Bandgap
- InNi₃: 0 eV
- Pd₂ZrIn: 0 eV